La3SnGa5O14
Bandgap: 4.6 eV

CsHgNCl2O3
Bandgap: 3.1 eV

dicopper oxide
Bandgap: 2.1 eV

bismuth tetroxide
Bandgap: 2.0 eV